What is the gap of CaNi2As2? It has none, as it is a metal.

BaFe2As2 has no gap: it is a metal.

The valence and conduction bands of LiEuAsS3 are separated by about 2.0 eV.

For In0.93Ga0.07As, E_g = 0.48 eV.

BAs exhibits a gap of 1.82 eV.

How wide is the gap in In0.821Ga0.179As? It's around 0.54 eV.

GeAs is a semiconductor whose gap is about 0.8 eV.

BaFe4As12 has a gap of 0 eV. It is a metal.

What is the gap of BaRu2As2? It has none, as it is a metal.

ZrAs has a gap of 0 eV. It is a metal.